The band gap in Bi₂Se₃ amounts to 0.27 eV.

Another example is CsSmGeSe₄, with a band gap of 2.2 eV.

The band gap of Nb₂PdSe₅ is 0 eV, as it is metallic.

K₄Hf₃Se₁₄'s band gap is 2.02 eV.

Another example is LaFS0.25Se0.75, with a band gap of 2.28 eV.

The accepted value for the band gap of Se (hexagonal) is around 1.8 eV.

Mo₆Se₈ is a metal (Eg = 0 eV).

The band gap in CdIn₂Se₄ (α) amounts to 1.51 eV.

The band gap of CuSbSe₂ (1.1 eV) is narrower than that of BaGa₂SnSe₆ (1.95 eV).